Some typical values of the band gap are 6.0 eV for Ca₃Al₂Ge₃O₁₂, 4.68 eV for zinc orthogermanate (Zn₂GeO₄), 2.32 eV for KGaGeSe₄, 0.7 eV for germanium monotelluride (GeTe), 4.65 eV for Li₂GeTeO₆ and 0.71 eV for Si0.068Ge0.916Sn0.016.